LaGdCuO4
Band gap: 1.8 eV

ScNb(PbO3)2
Band gap: 3.2 eV

Pb4(BO3)2SO4
Band gap: 3.65 eV

SrCaTa2(NO2)2
Band gap: 2.35 eV

NiOOH
Band gap: 1.75 eV

CaLa4Ti4O15
Band gap: 3.79 eV